Reported measurements

CaF2 (Fm-3m, 300 K) was studied experimentally, and its elastic constant C11 equals 161 GPa.
As measured, Bi (R-3m) is found to have an elastic constant C11 of 63 GPa.